Consider Cu0.88Ag0.1InTe2, which has a band gap of about 0.96 eV.

What is the band gap of AgBi? It has none, as it is a metal.

Another example is silver oxide, with a band gap of 1.2 eV.

Consider Ag2BaSnSe4, which has a band gap of about 1.42 eV.